CeNiAsO has no band gap: it is a metal.

CeCoIn5 has a band gap of 0 eV. It is a metal.

E_g(Ce3I(SiS4)2) = 2.92 eV.

What is the band gap of Ce2Sn5? It has none, as it is a metal.